The bandgap of Cu0.7Zn0.3 is 0 eV, as it is metallic.

InGaZnO₄ is characterized by a bandgap of around 3.5 eV.

Consider Sr(ZnSb)₂, which has a bandgap of approximately 0.27 eV.

SrZnSiSe₄'s bandgap is about 1.93 eV.

ZnAs₂ exhibits a bandgap of 0.92 eV.

The bandgap is 2.66 eV in Zn0.97Cd0.03Se, against 1.99 eV in ZnCd₂Se₃.

What is the bandgap of ZnV₂O₆? It is approximately 2.09 eV.

The accepted value for the bandgap of ZnCdSe₂ is approximately 2.1 eV.

ZnCN₂ is a wide-gap material with a bandgap of 4.32 eV.